Band gap
- Tl4PbSe3: 0.34 eV
- LiEuPSe4: 2.0 eV
- Sr3Sc2Cu2Se2O5: 2.9 eV
- BaZnGeSe4: 2.46 eV